The band gap of LaOCuS is 3.1 eV.

SmTaO4 is a wide-gap material whose band gap is 3.68 eV.

With a band gap of around 3.1 eV, SbNbO4 is a wide-gap material.

PtCoO2 has no band gap: it is a metal.

CaBi4Ti4O15 is a wide-gap material with a band gap of around 3.36 eV.

For Ba2GdSbO6, the band gap is around 4.46 eV.